Table 5. Bandgap of some solids
Material	E_g (eV)
Cs2HgSe2(H2O)2	2.4
lithium aluminum selenide (LiAlSe2)	3.6
K4GeSe4	2.46
Mg(ScSe2)2	2.3
CuSe3Br	2.0
Ba3Ta2Se9	1.6
CuGaSSe	2.08
barium titanium selenide (BaTiSe3)	0.2
Re6Se8Cl2	1.58
CsCdTbSe3	2.67